Be5Os is metallic, so its bandgap is 0 eV. Cd0.99Be0.01Te has a bandgap of 1.53 eV.